What is the band gap of hafnium monoboride? It has none, as it is a metal.

What is the band gap of palladium hydride? It has none, as it is a metal.

Mn2As4H32S16N8 possesses a band gap of 2.31 eV.

For U3F12(H2O), the band gap is around 3.8 eV.

Ca5Sb2(NH)2 exhibits a band gap of 1.88 eV.

Lanthanum dihydride has a band gap of 0 eV. It is a metal.